Some typical values of the band gap are 1.8 eV for cesium titanium bromide, 2.47 eV for CsCdSmSe₃, 3.91 eV for CsPb2Cl1.77Br3.23 and 1.45 eV for Cs₂SnAs₂Se₉.